Cs2SnCl4.25Br1.75 exhibits a band gap of 3.77 eV.

The accepted value for the band gap of Cs1.96K0.04AgBiBr6 is approximately 1.75 eV.

Eg(Pb₂BO₃Br) = 3.33 eV.

What is the band gap of Cs₂Sn₂IBr₅? It is 1.71 eV.

The band gap of Ag₆PS₅Br (1.95 eV) is narrower than that of lanthanum bromide (5.3 eV).